Table 5. Energy gap of some solids
Material	Eg (eV)
Sr2CaMoO6	2.7
rubidium calcium fluoride	10.9
Ca6As1.01Sb0.99N2	1.5
calcium indium sulfide	1.98
dodecacalcium hepta-aluminate	7.0
CaSiN2 (orthorhombic)	4.16